Measured properties

CaSe (Fm-3m, powder, 1273 K): Solubility limit of Pb in rock-salt CaSe at 1273 K: the largest fraction x of the Ca atoms that Pb replaces in Ca1-xPbxSe at thermal equilibrium (the sulfur-free edge, y = 0, of Ca1-xPbxSe1-ySy) | lab-measured | value 0.24 fraction of Ca sites